[measured] TiO2 (P42/mnm): Critical (consolute) temperature of the miscibility gap between Ti-rich and Ge-rich rutile phases in TiO2-GeO2 at 6.6 GPa, at TiO2 mole fraction 0.57; above it the rutile solid solution is complete, below it it unmixes: value = 1630 degrees Celsius